SrLiAl3N4 possesses a band gap of around 4.7 eV. LiNiPO4 is an insulator whose band gap is 5.1 eV. Consider La2Sn2O7, which has a band gap of 4.5 eV. For LaSF, Eg = 2.8 eV.